The conduction band of BaCeCuS3 lies 1.8 eV above its valence band. CsInSn2S6 (E_g = 2.47 eV) is a semiconductor. Another example is LaS0.513Se0.487F, with a band gap of 2.35 eV. The accepted value for the band gap of Ag2MnSnS4 is 2.0 eV.